Reported measurements

When SnO2 (P42/mnm, powder) is measured, the unit cell is a = 4.728 Å, c = 3.18 Å.
Researchers measured La2BiO2 (I4/mmm, powder) and found that its unit cell is c = 13.99 Å.
When BaMn2As2 (I4/mmm, tetragonal ThCr2Si2-type, 293 K) is measured, the unit cell is a = 4.169 Å, c = 13.473 Å.
Researchers measured C9H5INO2 (P21/c, 293 K) and found that its unit cell is 12.44 Å³ per atom.
Researchers measured Ca0.3Sr0.7TiGeO5 (P21/c, 298 K) and found that its unit cell is c = 7.192 Å.
When Mn2IrSn (I-4m2, powder, inverse tetragonal Heusler) is measured, the unit cell is a = 4.29 Å, c = 6.59 Å.
Researchers measured Li8PbO6 (R-3) and found that its unit cell is a = 5.543 Å, c = 15.63 Å, 9.24 Å³ per atom.
Researchers measured PbFBr0.5I0.5 (P4/nmm, 293 K) and found that its unit cell is a = 4.209 Å.
When KGeBiS4 (P21/c, 93 K) is measured, the unit cell is 26.33 Å³ per atom.
When Cs2PuCl4O2 (C2/m, 100 K) is measured, the unit cell is 28.58 Å³ per atom.
When Pr2Pd3Ge5 (Ibam, powder, U2Co3Si5-type orthorhombic) is measured, the unit cell is a = 10.15 Å, b = 12.084 Å, c = 6.144 Å.
Researchers measured LiZnAs (F-43m, powder) and found that its unit cell is a = 5.94 Å.
When KPuC4O11 (C2/c, 141 K) is measured, the unit cell is 16.45 Å³ per atom.
When Na2SnGe2H2O8 (P-1) is measured, the unit cell is 11.45 Å³ per atom.
When Rb3BP2 (C2/c) is measured, the unit cell is a = 9.533 Å, b = 9.229 Å, c = 9.418 Å.
Researchers measured ScV0.9P0.1O4 (I41/amd) and found that its unit cell is a = 6.759 Å, c = 6.088 Å.
When ZrAs (P63/mmc, powder) is measured, the unit cell is c = 12.866 Å.
When ZnFe4CoO8 (Fd-3m, 295 K) is measured, the unit cell is a = 8.418 Å.
When NaSe (P63/mmc) is measured, the unit cell is a = 4.685 Å, c = 10.53 Å.
When K2AgBi (C2221) is measured, the unit cell is a = 8.38 Å, b = 10.56 Å, c = 6.33 Å, 35.01 Å³ per atom.
Researchers measured CdHg4Te5 (F-43m, 300 K) and found that its unit cell is a = 6.46 Å.
Researchers measured Zn0.94Fe0.06O (P63mc, wurtzite) and found that its unit cell is a = 3.255 Å, c = 5.207 Å.
When Gd2AlGe2 (C2/c) is measured, the unit cell is a = 10.126 Å, b = 5.684 Å, c = 7.768 Å.
When PPbS3 (P21/c) is measured, the unit cell is a = 6.612 Å, b = 7.466 Å, c = 11.349 Å.
Researchers measured LaOBr (P4/nmm, powder, tetragonal layered) and found that its unit cell is a = 4.162 Å, c = 7.381 Å.
When ScPdSi (Pnma, orthorhombic TiNiSi type, 300 K) is measured, the unit cell is a = 6.558 Å, b = 4.07 Å, c = 7.416 Å.
When YbRh1.24Co0.76Si2 (I4/mmm) is measured, the unit cell is a = 3.961 Å, c = 9.787 Å.
Researchers measured Zr4V7Al (Fd-3m, 295 K) and found that its unit cell is a = 7.46 Å.
When K2P3H7O9 (P-1) is measured, the unit cell is 12.63 Å³ per atom.
When BaNaSbS3 (P21/c, 296 K) is measured, the unit cell is 26.95 Å³ per atom.
When VB2 (P6/mmm, powder, 300 K) is measured, the unit cell is a = 2.997 Å, c = 3.056 Å.
When Cd0.94Ni0.06S (P63mc, nanostructure) is measured, the unit cell is a = 4.114 Å, c = 6.702 Å.